What is the band gap of CeFe₂Ge₂? It has none, as it is a metal. BaZr0.84Fe0.16O3 is a semiconductor. Its band gap is approximately 3.0 eV. How wide is the band gap in FeNbO₄? It's 2.05 eV. The conduction band of Cu₂FeSnS₄ lies 1.5 eV above its valence band. FeBe₂ is a metallic conductor, and has no band gap. Fe(IO₃)₃ exhibits a band gap of around 2.1 eV. AgFeSe₂ is a narrow-gap material whose band gap is about 0.23 eV. Ca₃Fe₂Cl₂O₅ is characterized by a band gap of around 2.08 eV. The band gap of LiFeP₂O₇ is 2.58 eV. FePS is a narrow-gap material. Its band gap is about 0.25 eV.